Measurements on FeSiP3O11 (R-3c) yield a unit cell of a = 8.29 Å, c = 39.054 Å, 12.10 Å³ per atom.
Measurements on K2PtF6 (P-3m1) yield a unit cell of a = 5.76 Å, c = 4.64 Å, 14.81 Å³ per atom.
By experiment, one obtains for ErMgSn (I4/mmm, powder) a unit cell of a = 4.344 Å, c = 15.74 Å.
Measurements on La1.94Sr0.06CuO4 (Cmce) yield a unit cell of c = 5.369 Å.
By experiment, one obtains for CaSiN2 (Pbca, 150 K) a unit cell of a = 5.123 Å, b = 10.207 Å, c = 14.823 Å, 12.11 Å³ per atom.
By experiment, one obtains for V2NiTe2O10 (P-1, 293 K) a unit cell of 11.92 Å³ per atom.
Measurements on YCrO3 (Pnma, orthorhombic perovskite, Pbnm setting) yield a unit cell of a = 5.255 Å, c = 7.536 Å.
Measurements on LaNiO3 (R-3c, powder, 295 K) yield a unit cell of a = 5.462 Å, c = 13.136 Å.
Measurements on RhH (Fm-3m, powder, 120 K) yield a unit cell of a = 4.01 Å.
Measurements on HoCuS2 (Pnma) yield a unit cell of a = 13.368 Å, b = 3.966 Å, c = 6.267 Å, 20.76 Å³ per atom.
Measurements on CuH5C6N2O4 (P21/c, 293 K) yield a unit cell of 10.39 Å³ per atom.
Measurements on CaMnSi2O6 (P-1) yield a unit cell of 12.34 Å³ per atom.
Measurements on C2H4ON5 (P-1, 296 K) yield a unit cell of 9.41 Å³ per atom.
By experiment, one obtains for Fe0.67V1.33O3 (R-3c) a unit cell of a = 5.01 Å, c = 13.81 Å.
By experiment, one obtains for Li4Cu0.5Ni0.5TeO6 (C2/m, 295 K) a unit cell of a = 5.217 Å, b = 8.826 Å, c = 5.193 Å.
Measurements on Gd4Au2O9 (Pbcn) yield a unit cell of a = 11.922 Å, b = 6.124 Å, c = 11.917 Å, 14.50 Å³ per atom.
Measurements on C9H8N2O (P21, 130 K) yield a unit cell of 9.17 Å³ per atom.
By experiment, one obtains for RuSi (Pm-3m, powder) a unit cell of a = 2.913 Å.
By experiment, one obtains for In0.64Ga0.36NO0.026C0.06 (P63mc, 45 nm) a unit cell of c = 5.513 Å.
Measurements on SrO (Fm-3m, powder) yield a unit cell of a = 5.16 Å.
Measurements on Ag0.9Li0.1NbO3 (R3c) yield a unit cell of a = 5.521 Å, c = 13.794 Å.
By experiment, one obtains for HfB12 (Fm-3m) a unit cell of a = 7.377 Å.
Measurements on MgPo (P63/mmc) yield a unit cell of a = 4.345 Å, c = 7.077 Å.
Measurements on Zn0.98Mg0.02O (P63mc) yield a unit cell of a = 3.25 Å, c = 5.208 Å.